- SrSnO3 (Pnma): unit cell (experimental) a = 5.707 Å, b = 8.064 Å, c = 5.707 Å, 13.13 Å³ per atom
- LuHO (F-43m, powder): unit cell (experimental) a = 5.172 Å
- H5C5NO (P41212, 295 K): unit cell (experimental) a = 5.568 Å, c = 13.514 Å, 8.73 Å³ per atom
- Ti2MnZnO6 (R-3): unit cell (experimental) a = 5.106 Å, c = 14.099 Å
- Li3Zn2Sn4 (P63/mmc, 293 K): unit cell (experimental) a = 4.528 Å, c = 22.119 Å, 21.82 Å³ per atom
- Fe3P2H8O12 (P21/c, 4 K): unit cell (experimental) 8.92 Å³ per atom
- Mn2GeS4 (Pnma): unit cell (experimental) a = 12.796 Å, b = 7.454 Å, c = 6.034 Å, 20.55 Å³ per atom
- FeB (Pnma, powder): unit cell (experimental) c = 4.062 Å
- C2H3O3 (P-1, 293 K): unit cell (experimental) 8.67 Å³ per atom
- Zn0.9Fe0.1Cu2GeSe4 (I-42m): unit cell (experimental) a = 5.608 Å, c = 11.054 Å
- YSnPd2 (Fm-3m): unit cell (experimental) a = 6.719 Å, 18.96 Å³ per atom
- Sn2ClF3 (P212121): unit cell (experimental) a = 7.88 Å, b = 7.88 Å, c = 7.88 Å, 20.39 Å³ per atom